Pb2Ru2O6.5 is a metallic conductor, and has no bandgap.

The bandgap in RbIO3 amounts to 4.0 eV.

Ce2O3 exhibits a bandgap of 2.4 eV.

The valence and conduction bands of Sr3SiO are separated by 0.84 eV.